Lu2CoGa8 is a metal ($E_g$ = 0 eV).

Lu(FeGe)2 is a metal ($E_g$ = 0 eV).

The band gap of lutetium phosphate is 8.27 eV.

For LuCo2, the band gap is zero.

Lutetium disilicate (Lu2Si2O7) is characterized by a band gap of around 7.15 eV.

What is the band gap of LuMo6Se8? It has none, as it is a metal.

Cu2Lu is a metal ($E_g$ = 0 eV).

For lutetium nitride (LuN), the band gap is about 1.6 eV.

For LuPd2Sn, the band gap is zero.

LuB2C2 is a metal, with no band gap.